Values from experiment

compound	value (lab-measured) [meV/kbar]
WS2 (P63/mmc): Hydrostatic pressure coefficient dE/dP of the A exciton (lowest direct transition at K, not the indirect fundamental gap) of bulk 2H-WS2, at room temperature and below 20 kbar; positive means the energy rises with pressure; uncertainty 0.1 meV/kbar	2.6
GaCuSe2 (I-42d): Hydrostatic pressure coefficient dEg/dP of the direct band gap of chalcopyrite CuGaSe2 (positive: the gap widens under compression)	5
InN (P63mc): Hydrostatic pressure coefficient dEg/dP of the band gap of InN (positive: the gap widens under compression)	3
CsBr (Pm-3m, 9 K): Initial rise with hydrostatic pressure of the energy of the lowest exciton-polariton (A, Br 4p valence band to the s-like conduction band, about 6.965 eV), near zero pressure at 9 K; positive means a shift to higher energy (approximate value)	16
GeS (Pnma, orthorhombic layered, black-phosphorus type, 300 K): dE/dP of E1 direct transition, linear fit	-6.9
CsBr (Pm-3m, 9 K): Hydrostatic pressure coefficient of the A exciton (valence band to s-like conduction band, 6.994 eV) with level repulsion removed, from a three-level fit to energies measured over 0-7 kbar at 9 K; positive means a shift to higher energy	19.5
AlSb (F-43m): Initial (near 1 bar) hydrostatic pressure coefficient of the Se donor's binding energy below the conduction band in AlSb, at liquid-helium temperature; negative means the level becomes shallower on compression	-1.8
AlSb (F-43m): Hydrostatic pressure derivative, near zero pressure, of the binding energy of the Se donor in AlSb (about 140 meV at ambient pressure) at liquid-helium temperature; negative means the donor gets shallower under compression	-1.8
InN (P63mc, film, wurtzite): absorption edge under externally applied hydrostatic pressure	3
Ge0.936Sn0.064 (Fd-3m, diamond-type random alloy, 300 K): effective absorption edge from alpha squared extrapolation, mixed Gamma-L character	10.4
AlSb (F-43m): Slope with hydrostatic pressure, at about 60 kbar, of the binding energy of the dilute Se donor in AlSb (Se normally on the Sb site, not Al), followed through its infrared lines; negative means the level moves closer to the conduction band under compression	-0.2
CsI (Pm-3m, 9 K): Hydrostatic pressure coefficient dE/dP (not biaxial strain) of the lowest allowed exciton A of CsI (iodine 5p valence band to s-like conduction band) at 9 K, 0-7 kbar; the uncoupled slope from a three-level anticrossing fit to the measured energies, with level repulsion taken out; positive means the energy rises under compression	18
WSe2 (P63/mmc, 2H, 300 K): A transition, direct at K	3.4
GaAgSe2 (I-42d, 77 K): Linear hydrostatic pressure coefficient of the band-edge exciton emission of AgGaSe2 (1.798 eV at ambient pressure) at 77 K, taken as dEg/dP of the band gap, fitted up to about 50 kbar (positive: the gap widens under pressure)	3.8